For Ca₃Al₂Ge₃O₁₂, Eg = 6.0 eV. Another example is aluminum arsenide (AlAs), with a gap of approximately 2.16 eV. For KAl0.33Te1.67O6, Eg = 2.05 eV. Cerium trialuminide is a metal, with no gap.